AgYSiS4
Band gap: 3.18 eV

KAg2PS4
Band gap: 2.92 eV

Ba2MnO2Ag1.86Se2
Band gap: 1.18 eV

Ag2S (monoclinic)
Band gap: 1.0 eV